FeP4 is characterized by an energy gap of 0.32 eV. What is the energy gap of MoP2? It has none, as it is a metal.